compound	value (measured) [× 10⁻⁵]
NaCl (Fm-3m): change of the refractive index at 587.6 nm when hydrostatic pressure is raised from 1 bar to 964 bar (negative: the index falls), at 298 K, reproducible to 2e-5	115